Cu2ZnSiS4
Gap: 3.04 eV

Zn2NF
Gap: 2.8 eV

Ca2ZnN2
Gap: 1.6 eV

Zn0.59Be0.41Se
Gap: 3.64 eV

K2ZnSn2Se6
Gap: 1.71 eV

ZnGaTe2
Gap: 1.2 eV